CsPbBr1.2Cl1.8
Gap: 2.65 eV

PbSnS2
Gap: 1.05 eV

CsPbBr2.1Cl0.9
Gap: 2.47 eV

RbPb2Nb3O10
Gap: 2.6 eV

Ag2PbSiS4
Gap: 1.87 eV

Pb2.2Sn0.8O4
Gap: 2.5 eV

ScNb(PbO3)2
Gap: 3.2 eV

Pb0.88Ge0.12Se
Gap: 0.28 eV

Na6Pb3(PS4)4
Gap: 2.7 eV

Pb7Bi4Se13
Gap: 0.29 eV